Reported measurements

| formula | value [K], experimental |
|---|---|
| CrCuSe2 (R3m, polycrystal): Cu-sublattice order-disorder (superionic, R3m to R-3m) transition temperature of CuCrSe2 with no S; it rises as S replaces Se, staying below the rule of mixtures, to 688 K in CuCrS2 | 365 |
| FeAgO2 (P63/mmc, powder): Curie-Weiss temperature of 2H-AgFeO2, from the susceptibility between 150 and 300 K; the negative sign means that the net Fe-Fe exchange is antiferromagnetic | -122 |
| Cu3Au (Pm-3m): Curie-Weiss temperature of the Mn moments in atomically ordered Cu3Au with 1 at.% Mn, (Cu3Au)0.99Mn0.01; positive means net ferromagnetic Mn-Mn coupling; Mn site not determined (preliminary result) | 3.82 |
| BaPbO3 (Imma, powder): Critical temperature Tc of the continuous tetragonal I4/mcm to cubic Pm-3m transition of BaPbO3 (Imma at room temperature), at which the measured octahedral tilt angle extrapolates to zero on heating, from a fit of tilt = A(Tc - T)^beta with beta = 0.36 | 658 |
| CuGeO3 (Pmma): Néel temperature of the antiferromagnetic order induced by replacing 0.85% of the Cu with Ni (undoped CuGeO3 has no Néel order) | 0.6 |
| VSe2 (P-3m1, nanostructure, 5 nm): Charge-density-wave ordering temperature of a 5 nm thick 1T-VSe2 flake on mica, marked by an abrupt drop in the A1g Raman frequency on cooling; the transition temperature falls as flakes thin from 40 nm to 5 nm | 110 |
| V3S4 (C2/m): Néel temperature of V3S4, below which the weakly paramagnetic metal orders antiferromagnetically | 8 |
| BaTiO3 (R3m, powder): Ferroelectric Curie temperature (single diffuse rhombohedral-to-cubic transition) of a nanograined ceramic with 10% of Ti replaced by Hf (x = 0.10), down from 385 K in a coarser ceramic without Hf | 340 |
| In (I4/mmm, polycrystal): superconducting transition temperature of In with 0.997 at.% Sn (pure In: 3.40 K) | 3.44 |
| Fe2As (P4/nmm): Néel temperature: antiferromagnetic order with the spins in the (001) plane sets in below it (mean of heating and cooling; three pieces gave 352, 353 and 353 K) | 353 |
| Eu(AlGa)2 (I4/mmm): Néel temperature (antiferromagnetic order of Eu) of ordered EuGa2Al2, with Al filling the 4d site: the reference for crystals with Ga on Al sites | 19 |
| CuGeO3 (Pmma): Spin-Peierls (chain dimerisation) transition temperature with 1.7% of the Cu replaced by Ni, down from 14.04 K in the undoped crystal | 11.53 |
| CrTe2 (P-3m1): Curie temperature of ferromagnetic order in bulk 1T-CrTe2, the thick limit for thin sheets | 310 |
| BaTiO3 (Amm2): Temperature of the ferroelectric rhombohedral to ferroelectric orthorhombic (Amm2) transition, on heating, of BaTiO3 with 5% of the Ba replaced by Pb; down from 206 K for Pb-free BaTiO3 in the same study | 165 |
| InNi3 (P63/mmc): Upper limit on any magnetic ordering temperature: Ni3In stays paramagnetic, with no sign of a transition to an ordered state on cooling to about 1 K and below (not an observed ordering temperature) | 1 |
| Ca(FeAs)2 (I4/mmm): Antiferromagnetic (spin-density-wave) ordering temperature, on warming, of CaFe2-xNixAs2 with x = 0.008 (0.4% of Fe replaced by Ni); 172 K when undoped | 161 |
| Ba3Cr2O8 (R-3m, powder): Antiferromagnetic exchange constant within the Cr5+ dimers (J/kB, positive = antiferromagnetic) of unsubstituted Ba3Cr2O8, the x = 0 reference of the Ba3-xSrxCr2O8 series, in which Sr first lowers it (18 K at x about 0.75) | 25 |
| Pr(MnSi)2 (I4/mmm): Curie temperature (antiferromagnetic to ferromagnetic order of the Mn sublattice on cooling) of PrMn2SiGe, with half of the Si replaced by Ge (x = 0.5); unsubstituted PrMn2Si2 is an antiferromagnet | 305 |
| GeTe (R3m, film): Ferromagnetic Curie temperature (approximate) of GeTe with 5% of the Ge replaced by Cr, in an epilayer grown at 250 degC; it depends strongly on growth temperature | 150 |
| NiS (P63/mmc): Antiferromagnetic ordering temperature (first-order metal-nonmetal transition) of NiAs-type NiS with about 2% Ni vacancies, down from 246 K with about 0.5% vacancies | 161 |
| SrFeO3 (Pm-3m): Antiferromagnetic ordering (Néel) temperature with half of the Fe in SrFeO3 replaced by Mn (cubic, oxygen-deficient sample) | 140 |
| Ba(MnAs)2 (I4/mmm, powder): Néel temperature, at which the ordered Mn moment of the G-type antiferromagnetic state (nearest Mn neighbours antiparallel within and between planes) vanishes | 625 |
| CaTiO3 (Pnma, powder): Temperature at which CaTiO3 becomes cubic Pm-3m, from the intermediate tetragonal I4/mcm phase, on heating at ambient pressure (loss of octahedral tilts) | 1625 |
| YFe4(CuO4)3 (Im-3): Ferrimagnetic ordering temperature of YCu3Fe4O12: it orders ferrimagnetically on cooling below this temperature, together with charge disproportionation of the iron (8 Fe3.75+ to 3 Fe5+ + 5 Fe3+) and a metal-to-semiconductor-like transition | 250 |
| Cr2TeO6 (P42/mnm, powder): Néel temperature of Cr2TeO6, below which the Cr spins order antiferromagnetically, taken from the broad maximum of the magnetisation against temperature | 90 |
| MnNi3 (Pm-3m): Ferromagnetic Curie temperature of ordered MnNi3 without Al, the reference for Al substitution on the Mn site | 770 |
| NbFe2 (P63/mmc): Néel temperature of almost stoichiometric NbFe2 (Fe excess y = +0.002): on cooling, the paramagnet orders into a long-wavelength incommensurate spin-density wave, with wavevector (0, 0, 0.157) and moments along c, which persists down to 1.4 K | 13 |
| CuGeO3 (Pmma): Neel temperature (long-range antiferromagnetic order on the undimerized lattice) of CuGeO3 with 4.1% of the Cu replaced by Mg | 4.3 |
| CrCl3 (P3212, 6-layer polytype, film, 1 layer): Curie temperature of a single CrCl3 layer, which orders as an easy-plane ferromagnet (the bulk is a layered antiferromagnet) | 13 |
| La3InCoS7 (P63): Approximate temperature near which the measured magnetic susceptibility of La3CoInS7 curves concave down, a feature the author likens to the broad maxima ascribed in La3MAlS7 to one-dimensional antiferromagnetic coupling along the metal chains. It is a broad feature that only suggests antiparallel Co spins, not a Neel temperature; no ordering transition is reported between 2 and 300 K | 100 |
| Sr2RuO4 (I4/mmm): Néel temperature (approximate) of the commensurate antiferromagnetic spin-density-wave order, wave vector (0.25 0.25 0), induced in otherwise paramagnetic Sr2RuO4 by replacing 5% of the Ru with Fe | 64 |
| C20H20F6O4PS12 (P-1): Charge-ordering (insulator-to-insulator) transition temperature of β″-(DODHT)2PF6 at ambient pressure; applying hydrostatic pressure suppresses this transition | 255 |